Task: give the experimental result for CsMnBr3 (P63/mmc, at a low temperature, by neutron scattering).
Answer: direction of the moments in the basal plane